Er(FeGe)2 is a metal, with no gap. Er2Ti2S2O5 possesses a gap of 1.94 eV. The gap of Er3GaS6 is 3.08 eV. What is the gap of ErB4Rh4? It has none, as it is a metal. Dysprosium oxide chloride (DyOCl) is an insulator whose gap is around 5.72 eV. Bi0.6Dy0.4VO4 ($E_g$ = 2.62 eV) is a semiconductor.